KGaGeSe₄
Forbidden gap: 2.32 eV

GeLaPt
Forbidden gap: 0 eV

YGe
Forbidden gap: 0 eV

Ge0.8Si0.2
Forbidden gap: 0.86 eV

Ag₂GeS₃
Forbidden gap: 1.98 eV

ZrGe
Forbidden gap: 0 eV

Ge₂Sb₂Te₅
Forbidden gap: 0.5 eV

GeIrZr
Forbidden gap: 0 eV

Cu2GeS1.8Se1.2
Forbidden gap: 1.43 eV

YbCuGe
Forbidden gap: 0 eV